The band gap is 2.8 eV for Tl4CdI6, 2.28 eV for Cd2GaAgS4, 2.32 eV for Ag2CdGeS4, 1.92 eV for KAgCdS2, 1.99 eV for Zn0.33Cd0.67Se, 2.6 eV for CdLa2S4, 0 eV for CeAl3, 0 eV for CeAgSb2, 2.3 eV for K4Ce2Ta10O30 and 0.75 eV for CeCd3P3.